Hf3Ge2
Band gap: 0 eV

Hf3N4
Band gap: 1.8 eV

HfZr2
Band gap: 0 eV

HfNiSn
Band gap: 0.49 eV